Niobium(IV) carbide (NbC) has no band gap: it is a metal. Consider cysteine, which has a band gap of 4.68 eV.